The band gap of KCu4Se3 is 0 eV, as it is metallic. With a band gap of 2.3 eV, BaCu2S2 is a semiconductor.